Values from experiment

As measured, EuTm2O4 (Pnma, powder) is found to have a unit cell of a = 9.99 Å.